Reported measurements

- Al4Bi2O9 (Pbam, powder): Slope db/dx of the lattice constant b with the nominal fraction x of Al replaced by Ga in Bi2(GaxAl1-x)4O9, from a linear fit over x = 0 to 1 with intercept 8.1036 A (positive means expansion; Ga enters both the 4-fold and 6-fold sites, preferring the 4-fold): value (measured) 0.184 A per unit x
- InTe (I4/mcm, powder): Slope da/dx of the tetragonal lattice constant a with Ga fraction x in In1-xGaxTe, from a linear fit over x = 0 to 0.4 (intercept 8.4320 A); negative means a shrinks as Ga replaces In: value (measured) -0.084 A per unit x